HfV2 is metallic, so its forbidden gap is 0 eV. Take the forbidden gap of HfS1.6Se0.4 to be 1.73 eV.